Measured properties

## VO2 (P42/mnm, film, 55 nm)
Lab-measured results
unit cell: a = 4.542 Å

## K2VP2O8 (P4bm)
Lab-measured results
unit cell: a = 8.277 Å, c = 5.42 Å, 14.28 Å³ per atom

## Ca2Nb2O7 (P21)
Lab-measured results
unit cell: a = 7.697 Å

## NaBi3O4Br2 (I4/mmm)
Lab-measured results
unit cell: a = 3.925 Å, c = 12.55 Å

## TlCuHSO5 (P21/m)
Lab-measured results
unit cell: 12.96 Å³ per atom

## C6H9O2N3 (P21, 5 K)
Lab-measured results
unit cell: 8.80 Å³ per atom

## MgB2 (P6/mmm)
Lab-measured results
unit cell: a = 3.088 Å, c = 3.521 Å

## Mg3Al2Si3O12 (Ia-3d, 300 K)
Lab-measured results
unit cell: a = 11.454 Å, 9.39 Å³ per atom

## Mn3Sb (Pm-3m)
Lab-measured results
unit cell: a = 3.998 Å

## (NH4)2Sr(SO4)2 (R-3m, powder, 298 K)
Lab-measured results
unit cell: a = 5.532 Å, c = 21.964 Å

## ScBiO3 (C2)
Lab-measured results
unit cell: 13.73 Å³ per atom

## Si2Hg6O7 (C2/m)
Lab-measured results
unit cell: 16.74 Å³ per atom

## KMnH2C3S3N3O (Pbca)
Lab-measured results
unit cell: a = 11.189 Å, b = 13.306 Å, c = 12.939 Å, 17.20 Å³ per atom

## C7H2N3S2 (P-1, 173 K)
Lab-measured results
unit cell: 13.82 Å³ per atom

## La0.8Li0.2Ti0.4Al0.6O3 (R-3c, rhombohedral perovskite, hexagonal setting, 300 K)
Lab-measured results
unit cell: a = 5.421 Å, c = 13.253 Å

## Ba2NiUO6 (Fm-3m)
Lab-measured results
unit cell: a = 8.336 Å

## CuHgSCl (Pbam)
Lab-measured results
unit cell: a = 9.844 Å, b = 17.752 Å, c = 4.095 Å, 22.36 Å³ per atom

## Cu3H9C18S3N9O16 (R-3, 293 K)
Lab-measured results
unit cell: a = 21.536 Å, c = 13.223 Å, 15.26 Å³ per atom

## BaHf0.94Zr0.06S3 (Pnma)
Lab-measured results
unit cell: a = 7.019 Å, b = 9.935 Å, c = 7.003 Å

## Na4BeAlSi4ClO12 (I-4, 306 K)
Lab-measured results
unit cell: a = 8.626 Å, c = 8.856 Å, 14.33 Å³ per atom

## Ba3SnO (Pm-3m, 295 K)
Lab-measured results
unit cell: a = 5.444 Å

## KC3O5N4H (P-1, 173 K)
Lab-measured results
unit cell: 12.18 Å³ per atom

## Tm2ZnS4 (Pnma)
Lab-measured results
unit cell: a = 13.308 Å, b = 7.769 Å, c = 6.285 Å, 23.21 Å³ per atom

## Sn0.924Pd2.932Ag0.144 (Pm-3m)
Lab-measured results
unit cell: a = 3.98 Å